| Compound | $E_g$ (eV) |
|---|---|
| Ge0.969Ga0.026Mo0.005O2 | 4.6 |
| Cu2CdGeS3.2Se0.8 | 1.88 |
| Ga4Pb4GeS12 | 2.35 |
| GeZr3 | 0 |
| AgLa3GeS7 | 2.5 |
| Sr2GeGa2S6O | 3.15 |
| AlGe2 | 0 |
| Ag2CdGeS4 | 2.32 |
| CeNi2Ge2 | 0 |
| LaPd2Ge2 | 0 |